Gap
- Cs₂HgGe₃S₈: 3.27 eV
- BaHgSe₂: 1.56 eV